The band gap of UIr is 0 eV, as it is metallic. UIn₃ is a metal (E_g = 0 eV). Tm(FeGe)₂ has a band gap of 0 eV. It is a metal. For B₄Ir₄Tm, the band gap is zero. Tm(IO₃)₃ is a wide-gap material. Its band gap is 4.1 eV. Take the band gap of thulium sesquisulfide (Tm₂S₃) to be 2.43 eV. Another example is CsCdTmTe₃, with a band gap of approximately 2.01 eV. Thulium is metallic, so its band gap is 0 eV. Take the band gap of CdTm₂S₄ to be around 2.4 eV. Thulium vanadate is a wide-gap material. Its band gap is 3.7 eV.